The band gap is 0 eV for CeRhSn, 0 eV for CrAsRh, 0 eV for Rh₅Y, 0 eV for Rh₄Sc₅Si₁₀, 0 eV for Rh, 0 eV for RhBi₂, 0 eV for Sr₃B₆Rh₈, 0.8 eV for Rh₂S₃, 0 eV for Pb₂Rh and 0 eV for HfRh₃.